- Ti (P63/mmc, polycrystal): Temperature at which hcp (alpha) Ti transforms to bcc (beta) Ti on warming at ambient pressure, extrapolated to zero heating rate (the reverse change on cooling is at 1160 K): value (measured) 1168 K
- NbB2 (P6/mmm, polycrystal): Superconducting transition temperature (resistive onset) of NbB2 with 90% of the Nb replaced by Mo; pure arc-melted NbB2 showed no superconductivity: value (measured) 7.82 K
- CdGeAs2 (I-42d): Nearest-neighbour Mn-Mn exchange constant J/kB in Cd(1-x)Mn(x)GeAs2, averaged over x = 0.004 to 0.037 (negative is antiferromagnetic; uncertainty 1 K; from the Curie-Weiss temperature as J/kB = 3 theta/(12 x S(S+1)) with S = 5/2): value (measured) -1.8 K
- Mn2AlCo (F-43m, polycrystal): Ferrimagnetic Curie temperature of Mn2Co0.9V0.1Al, in which V replaces 10% of the Co (not Mn); lower than the 745 K of undoped Mn2CoAl in the same study: value (measured) 712 K